CaZn₂N₂'s energy gap is 1.9 eV. The conduction band of CaI₂ lies about 6.0 eV above its valence band. ScCuCa0.01O2 possesses an energy gap of 3.91 eV. For CaLa₄Ti₄O₁₅, $E_g$ = 3.79 eV. For CaPtIn₂, the energy gap is zero. For Ca(ZnSb)₂, $E_g$ = 0.26 eV. Ca₂FeClO₃ has a wider energy gap (2.19 eV) than Ca₂Pb (0.46 eV). How wide is the energy gap in Ca6As1.01Sb0.99N2? It's 1.5 eV. Ca₅Mg₄(VO₄)₆'s energy gap is approximately 2.59 eV.